Silver chromium diselenide (AgCrSe2) is a semiconductor whose band gap is 0.5 eV.

With a band gap of 2.44 eV, strontium chromate(VI) (SrCrO4) is a semiconductor.